| Material | Eg (eV) |
|---|---|
| La2O3 | 6.0 |
| Ca2PbO4 | 2.94 |